Praseodymium ruthenate is known to have a bandgap of 0.25 eV. PrMo6Se8 has a bandgap of 0 eV. It is a metal. PrRh2Si2 has no bandgap: it is a metal. PrRu4As12 has no bandgap: it is a metal.